How wide is the gap in SiB3? It's about 2.0 eV.

The valence and conduction bands of B4.3C are separated by 2.09 eV.

How wide is the gap in (K3I)SmB12(GaS4)3? It's around 2.35 eV.

The conduction band of SnB2O3F2 lies 5.1 eV above its valence band.